BaCd₂P₂ is a semiconductor whose band gap is 1.46 eV.

Cs₃AuP₂Se₈ is characterized by a band gap of 2.24 eV.

For Li₃AlP₂, E_g = 2.75 eV.

Cs₅P₅Se₁₂ is a semiconductor with a band gap of 2.17 eV.